Table 8. Bandgap of some solids
Material	E_g (eV)
Y6Ge2.5S14	1.71
CoGeY	0
CsZnYSe₃	2.41
yttrium trihydride	2.45
YNi₄B	0
Y₅Si₃	0